Table 3. Bandgap of some solids
Material	E_g (eV)
Zn0.25Mn0.75Ga2Se4	2.52
GaCuO₂ (Pna21)	1.47
Ga0.6In0.4Sb	0.4
GaAs0.6P0.4	1.91
GaN	3.4
HgGaInS₄	2.41
Ga₄SnS₇	3.1
Ga0.832In0.168As0.134Sb0.866	0.56
GaAs	1.42
Ga₂O₃ (β)	4.85